Cu2BaSnSe2S2 is a semiconductor whose band gap is approximately 1.63 eV. The band gap in Ga4SnSe7 amounts to approximately 2.55 eV. For Li2CoSnS4, the band gap is about 2.42 eV. The band gap in AgIn0.95Sn0.05O2 amounts to 2.05 eV. With a band gap of 1.8 eV, MgSrSnSe4 is a semiconductor. What is the band gap of Sn3Th? It has none, as it is a metal. Cu2ZnSnSe4 exhibits a band gap of 1.0 eV. How wide is the band gap in TlSn2I5? It's approximately 2.14 eV. Eg(CaSnN2) = 2.3 eV. Cu2Sn0.5Si0.5S3 is a semiconductor with a band gap of approximately 1.4 eV.